The accepted value for the bandgap of Ge0.825Sn0.175 is 0.38 eV. TaGeSi is metallic, so its bandgap is 0 eV. Hf3Ge2 is a metal (E_g = 0 eV). CsTaGeS5's bandgap is about 1.99 eV. The bandgap of Hg2GeSe4 (1.17 eV) is narrower than that of Li2BaGeSe4 (2.4 eV). Tl2GeS3 is a semiconductor with a bandgap of approximately 2.3 eV. The conduction band of La4Ge3S6O6 lies 3.67 eV above its valence band. Cadmium germanium diarsenide has a bandgap of approximately 0.53 eV. With a bandgap of around 2.3 eV, K2Cu2GeS4 is a semiconductor.